Measurements on HfC0.96 (Fm-3m) yield a unit cell of a = 4.64 Å.
By experiment, one obtains for CuHCSO5 (P21/c) a unit cell of 14.00 Å³ per atom.
Measurements on Ti2.98Al0.964Si0.056 (P63/mmc) yield a unit cell of a = 5.792 Å, c = 4.642 Å.
Measurements on Ba3Sc0.5In1.5Cu2S2O5 (I4/mmm) yield a unit cell of a = 4.177 Å.
By experiment, one obtains for MgCdH4N4O10 (C2/c) a unit cell of 11.95 Å³ per atom.
By experiment, one obtains for ZrP2C3NO6F (P-1, 298 K) a unit cell of 16.52 Å³ per atom.
Measurements on La4Ni3O10 (P21/c, 200 K) yield a unit cell of b = 5.471 Å.
Measurements on C10H3F5N (P-1, 293 K) yield a unit cell of 11.36 Å³ per atom.
By experiment, one obtains for (Li0.795Fe0.205)OH(Fe0.915Li0.085)Se (P4/nmm, tetragonal, alternating anti-PbO-type layers, 293 K) a unit cell of a = 3.804 Å, c = 9.221 Å.
Measurements on LiCuP3O9 (P-1) yield a unit cell of 11.98 Å³ per atom.
By experiment, one obtains for Sr2MnSi2O7 (P-421m, 293 K) a unit cell of a = 8.132 Å, c = 5.159 Å, 14.21 Å³ per atom.
Measurements on V5O9 (P-1) yield a unit cell of 9.99 Å³ per atom.
By experiment, one obtains for Li2BPd3 (P4332) a unit cell of a = 6.753 Å, 12.83 Å³ per atom.
By experiment, one obtains for Rb2Pd3Se4 (Fddd, powder, orthorhombic Fddd, layered kagome) a unit cell of a = 11.075 Å, b = 27.094 Å, c = 6.355 Å.
Measurements on BaFe2S2O (Pmmn, powder, 1.8 K) yield a unit cell of a = 3.998 Å, b = 9.546 Å, c = 6.453 Å.
By experiment, one obtains for Mo0.92Co0.08S2 (P63/mmc, nanostructure) a unit cell of a = 3.14 Å, c = 12.403 Å.